Table 3. Band gap of some solids
Material	$E_g$ (eV)
LaH3	1.87
La(OH)SO4	5.18
La5Cu6.33O4S7	2.0
LiAsSe2	1.06
Li2O2	3.0
LiNb0.3Ta0.7O3	4.09
Li2O	8.0
Li0.02Mg0.99Zr0.99N2	2.0
Li2Cd3(SeO3)4	4.88
Li2In2SiS6	3.61